Laboratory data

Task: give the experimental result for TaIrSn (F-43m, powder, diffuse reflectance).
Answer: smallest direct gap 2.4 eV

Q: What smallest direct gap has been measured for GeS (Pnma, nanostructure, optical absorption)?
A: 1.65 eV.

Q: What smallest direct gap has been measured for Ge0.94Sn0.06 (Fd-3m, film, photovoltage spectroscopy, 82 K)?
A: 0.61 eV.

Q: What smallest direct gap has been measured for YbB12 (Fm-3m, face-centered cubic, optical conductivity)?
A: 0.18 eV.

Q: What smallest direct gap has been measured for Al0.452Ga0.548As (F-43m, photoluminescence peak, 293 K)?
A: 1.99 eV.

Q: What smallest direct gap has been measured for Sr2IrO4 (I41/acd, layered perovskite, K2NiF4-derived, spectroscopic ellipsometry, 10 K)?
A: 0.43 eV.

Task: give the experimental result for CrSiTe3 (R-3).
Answer: smallest direct gap 1.2 eV

Q: What smallest direct gap has been measured for SrP2 (P21/c, UV-vis spectroscopy)?
A: 1.5 eV.

Q: What smallest direct gap has been measured for BaBi0.7Ta0.3O3 (R-3, film, optical absorption)?
A: 2.25 eV.

Q: What smallest direct gap has been measured for CaF2 (Fm-3m, far-UV reflectance (Rubloff 1972))?
A: 12.1 eV.

Q: What smallest direct gap has been measured for SnS (Pnma, film, layered SnS, optical transmission and reflection)?
A: 1.45 eV.

Task: give the experimental result for AgBiI4 (Fd-3m, UV-vis absorption).
Answer: smallest direct gap 1.8 eV

Task: give the experimental result for Ni0.9Cr0.1WO4 (P2/c, nanostructure, UV-Vis-NIR absorbance).
Answer: smallest direct gap 2.82 eV

Q: What smallest direct gap has been measured for Sn0.911In0.089S (Pnma, film, optical absorption)?
A: 1.13 eV.

Q: What smallest direct gap has been measured for Sb2Se3 (Pnma, film, orthorhombic stibnite-type, optical transmittance, 300 K)?
A: 1.34 eV.

Task: give the experimental result for SrSn0.95Nb0.05O3 (Pnma, film, optical transmittance).
Answer: smallest direct gap 4.82 eV